Reported measurements

According to lab measurements, Ho7FeI12 (R-3, 293 K) has a unit cell of a = 15.297 Å, c = 10.625 Å, 35.89 Å³ per atom.